Laboratory data

UH3CO6 (P-1) was studied experimentally, and its unit cell equals 11.76 Å³ per atom.